BeAl₂O₄ is an insulator with a bandgap of approximately 9.0 eV.

The bandgap in Al0.66In1.34Se3 amounts to around 2.2 eV.

The bandgap of CeCu₃Al₂ is 0 eV, as it is metallic.

What is the bandgap of FeGa2.724Al0.276? It is 0.42 eV.